Band gap
- K2Sn2S5: 2.36 eV
- Cu3GdS3: 1.62 eV
- HfS0.4Se1.6: 1.35 eV
- BaScCuS3: 2.06 eV